{"formula": "C (Fd-3m): Phonon deformation potential q/ω0² of diamond's 1333 cm-1 zone-centre mode: relative change in squared frequency of the vibrations perpendicular to [001] per unit normal strain along [001], with the other strains zero; tensile strain is positive and softens the modes", "source": "measured", "value [1 (in units of ω0², per unit strain)]": -1.77}